Consider SrCuSF, which has a band gap of 3.1 eV. The band gap in Sr₃Sc₂Cu₂Se₂O₅ amounts to 2.9 eV.